V2GeC (P63/mmc, powder, 293 K) | experimental | unit cell a = 2.999 Å, c = 12.242 Å
ReH4NO4 (I41/a, 40 K) | experimental | unit cell a = 6.001 Å, c = 12.399 Å, 11.16 Å³ per atom
C8H8CuF6N4Si (P4/mmm, 298 K) | experimental | unit cell a = 6.919 Å, c = 7.906 Å, 13.52 Å³ per atom
FeGeO3 (C2/c) | experimental | unit cell 11.36 Å³ per atom
Sr2CoMoO6 (I4/m, powder, 295 K) | experimental | unit cell a = 5.562 Å, c = 7.947 Å
VB2 (P6/mmm) | experimental | unit cell a = 2.998 Å, c = 3.057 Å, 7.93 Å³ per atom
Mo3N2O10 (Pnma) | experimental | unit cell a = 13.182 Å, b = 7.589 Å, c = 9.286 Å, 15.48 Å³ per atom
Ti0.64Hf0.36NiSn (F-43m) | experimental | unit cell a = 5.995 Å